Ba4Hf1.056Zr2.944S12 has a band gap of about 1.88 eV.

HfZr2 is metallic, so its band gap is 0 eV.

BaZr0.8Sn0.2O3 is a wide-gap material whose band gap is 4.5 eV.

Zr5Pt3 is a metal ($E_g$ = 0 eV).

NiZr2 is a metallic conductor, and has no band gap.

For zirconium (Zr), the band gap is zero.